What is the band gap of iridium trisilicide? It has none, as it is a metal.

Consider yttrium iridate, which has a band gap of approximately 0.4 eV.

Going from Sr2CeIrO6 to neodymium indium oxide, the band gap rises from 0.3 eV to 4.13 eV.

Take the band gap of Ba3Sc0.5In1.5O5Cu2S2 to be 2.09 eV.

LiGa0.55In0.45Te2 is characterized by a band gap of 1.84 eV.